| Crystal | $E_g$ (eV) |
|---|---|
| Ti0.99Sn0.01O2 | 3.32 |
| Ti3Se4 | 0 |
| Ti0.25Zr0.75 | 0 |
| Gd2Ti2O7 | 3.5 |
| Ti | 0 |
| BaTiS3 | 0.3 |